Band-gap energy
- Ni3TeO6: 2.6 eV
- UNi2Si2: 0 eV
- Ce7Ni3: 0 eV
- NiSc2: 0 eV